The accepted value for the band gap of FeTe₂ is 0.92 eV. Cd0.9432Zn0.0568Te is a semiconductor. Its band gap is 1.55 eV. Rh₃Te₄ is a metal, with no band gap. What is the band gap of Ge₂Sb₂Te₅? It is around 0.5 eV. The band gap of Mg₃Pb₃TeP₂O₁₄ is 4.96 eV. The band gap of Ge₈Sb₂Te₁₁ is around 0.58 eV. What is the band gap of Pd1.5Te2? It has none, as it is a metal. Zn₂Te₃O₈ ($E_g$ = 3.75 eV) is a wide-gap material. How wide is the band gap in GaTe? It's 1.66 eV. For BiGaTeO₆, the band gap is around 3.49 eV.